ZnSnO3
Band gap: 3.5 eV

LuPd2Sn
Band gap: 0 eV

MgSnN2
Band gap: 2.3 eV

Pd2SnTm
Band gap: 0 eV

GeSnS3
Band gap: 2.23 eV

SnBr2
Band gap: 3.4 eV